Take the bandgap of V2O5 to be 2.24 eV.

Pb2VO2(SeO3)2Cl possesses a bandgap of approximately 2.41 eV.

Bi0.6Dy0.4VO4 is characterized by a bandgap of about 2.62 eV.

V3Ir has a bandgap of 0 eV. It is a metal.